Consider titanium diselenide, which has a bandgap of 0.08 eV.

The valence and conduction bands of europium(II) selenide (EuSe) are separated by 1.8 eV.